Reported measurements

Ta4N5 (I4/m) was studied experimentally, and its unit cell equals a = 6.835 Å, c = 4.272 Å.
As measured, CaHfS3 (Pnma) is found to have a unit cell of a = 6.98 Å, b = 9.54 Å, c = 6.52 Å.
As measured, LiDyF4 (I41/a, nanostructure) is found to have a unit cell of a = 5.17 Å, c = 10.801 Å.
CoH16C4N2Cl4 (P21/c, 320 K) was studied experimentally, and its unit cell equals 12.09 Å³ per atom.